Laboratory data

composition & method & unit cell \\
\hline
NiAsS (P213) & experiment & a = 5.681 Å, 15.28 Å³ per atom \\
Nb2P0.19As0.81C (P63/mmc, 293 K) & experiment & a = 3.313 Å, c = 11.859 Å \\
RbSb (P21/c, 293 K) & experiment & 41.24 Å³ per atom \\
KPd2O3 (R-3m, powder) & experiment & a = 6.073 Å, c = 18.777 Å \\
Rb2KVF6 (Fm-3m) & experiment & a = 8.855 Å \\
In2Te2MoO10 (P21/c, 293 K) & experiment & 13.66 Å³ per atom \\
ErSi2 (I41/amd) & experiment & a = 3.937 Å, c = 13.616 Å \\
SmFe2Al10 (Cmcm) & experiment & a = 8.989 Å \\
C10H12CuNa2O16 (P-1, 295 K) & experiment & 10.26 Å³ per atom \\
C7H7BBr2O4 (P-1, 293 K) & experiment & 12.70 Å³ per atom \\
CsCu4Se3 (P4/mmm) & experiment & a = 4.09 Å, c = 10.07 Å \\
Cu3SbS4 (I-42m, powder) & experiment & a = 5.382 Å, c = 10.759 Å \\
Mn2B0.988 (Fddd) & experiment & b = 7.291 Å \\
VAg3O4 (C2/c, 153 K) & experiment & 14.55 Å³ per atom \\
RbNa2B6ClO10 (P212121, 296 K) & experiment & a = 8.325 Å, b = 9.654 Å, c = 12.754 Å, 12.81 Å³ per atom \\
Na0.8K0.2MgF3 (Pnma, 293 K) & experiment & a = 5.51 Å, b = 7.763 Å, c = 5.447 Å \\
Si4Mo2P4O23 (P-1) & experiment & 13.73 Å³ per atom \\
Sr2Mn3Sb2O2 (I4/mmm) & experiment & a = 4.262 Å \\
C6H8ON2S (P21/c, 173 K) & experiment & 9.50 Å³ per atom \\
YCo3 (R-3m) & experiment & a = 5.02 Å, c = 24.4 Å, 14.79 Å³ per atom \\
MgInBr3 (Pnma) & experiment & a = 9.44 Å, b = 3.954 Å, c = 15.374 Å, 28.69 Å³ per atom \\
BaFe1.868Mo0.132As2 (I4/mmm, doped, tetragonal ThCr2Si2-type, 300 K) & experiment & c = 13.12 Å \\
GdAgGe (P-62m) & experiment & a = 7.165 Å, c = 4.234 Å, 20.92 Å³ per atom \\
H10C6N2O (P21/c, 100 K) & experiment & 8.53 Å³ per atom \\
VFeO4 (P-1) & experiment & 12.85 Å³ per atom \\
CdI2 (P-3m1) & experiment & a = 4.24 Å, c = 54.68 Å, 35.47 Å³ per atom \\
Sr2Cr1.073Re0.927O6 (Fm-3m) & experiment & a = 7.817 Å \\
NiSe (P63/mmc) & experiment & a = 3.658 Å, c = 5.354 Å, 15.51 Å³ per atom \\
Na2PdC2 (P-3m1, powder) & experiment & c = 5.267 Å \\
ZnWO4 (P2/c, powder) & experiment & a = 4.698 Å, b = 5.722 Å, c = 4.928 Å \\
Sn0.9966Te (Fm-3m, 300 K) & experiment & a = 6.326 Å \\
RbAuCl4 (C2/c) & experiment & 29.33 Å³ per atom \\